V₃N is metallic, so its gap is 0 eV. V₅Si₃ is a metallic conductor, and has no gap. ScV0.4P0.6O4 is a wide-gap material whose gap is about 3.61 eV. The gap of LiVO₃ (3.1 eV) is narrower than that of ScV0.2P0.8O4 (4.18 eV). With a gap of around 2.0 eV, Cu₃V₂O₈ is a semiconductor.